The band gap is 0 eV for Nb₃Bi, 2.95 eV for Pb₃Nb₄O₁₃, 0 eV for NbSe₃, 0 eV for Al₃Nb, 3.25 eV for CeNbO₄, 0 eV for NbGe₂, 2.2 eV for NiNb₂O₆, 0 eV for Nb₅Si₃, 3.43 eV for SrBi₂Nb₂O₉ and 0 eV for Nb₂₁S₈.